The valence and conduction bands of MgTi₂(PO₅)₂ are separated by 3.37 eV. For AgZnPS₄, Eg = 2.76 eV. Consider CeZn₃P₃, which has a gap of 0.37 eV. What is the gap of lithium iron(III) pyrophosphate? It is 2.58 eV. How wide is the gap in AgBi(PSe₃)₂? It's 1.4 eV. K₂BaP₂S₆ has a wider gap (4.1 eV) than rhodium diphosphide (RhP₂) (1.0 eV). The conduction band of gallium phosphate lies around 7.1 eV above its valence band. As0.7P0.3 has a 0.28 eV gap. Al0.25Ga0.25In0.5P's gap is 2.25 eV.